PbTe0.55Se0.35S0.1 has a 0.32 eV band gap. The band gap of tellurium is 0.33 eV. The band gap of Sc6OsTe2 is 0 eV, as it is metallic. Another example is tellurium(IV) oxide, with a band gap of 3.8 eV.